Measured properties

composition	cohesive energy (experimental) [eV per atom]
AlN (P63mc, with the zero-point energy taken out)	5.85
Rb (Im-3m, with the zero-point energy taken out)	0.86
La2O3 (P-3m1, with the zero-point motion left in, extrapolated to 0 K, from enthalpies of formation and atomisation)	7.03